Forbidden gap
- AsSBr: 2.5 eV
- As2S3: 2.5 eV
- Ga0.938In0.062As0.059Sb0.941: 0.64 eV
- InAs0.66P0.34: 0.7 eV
- K2Cr3As3: 0 eV
- Rb3Ta2AsS11: 2.21 eV